Cerium monosulfide has no bandgap: it is a metal.

Ag3SI (β) exhibits a bandgap of approximately 1.11 eV.

The valence and conduction bands of chromium sesquisulfide are separated by 0.9 eV.

For Tl2Sn(AsS3)2, the bandgap is around 1.68 eV.

How wide is the bandgap in Ba3GeS5? It's 3.0 eV.

Take the bandgap of Cs2Ag2SnS4 to be about 2.72 eV.

E_g(Sr2F2Bi0.667S2) = 1.85 eV.

NaIn5S8 possesses a bandgap of 2.4 eV.

Ag2BaSnS4 is a semiconductor. Its bandgap is around 1.88 eV.

Sr2ZnCu2(SO)2 is known to have a bandgap of 2.7 eV.